Ca5Bi2(NH)2
Energy gap: 0.94 eV

Ca2P2O7
Energy gap: 8.3 eV

Ca5C60
Energy gap: 0 eV

CaI2
Energy gap: 6.0 eV

CaZn2N2
Energy gap: 1.9 eV

CaMgSi
Energy gap: 0.26 eV

Ca5Ga2Sb6
Energy gap: 0.43 eV

Ca2SnO4
Energy gap: 5.05 eV

Ca2Sb2O7
Energy gap: 4.02 eV

Ca3V2O8
Energy gap: 3.55 eV